Some typical values of the band gap are 1.98 eV for Ag₂GeS₃ and 2.63 eV for disilver dimolybdate (Ag₂Mo₂O₇).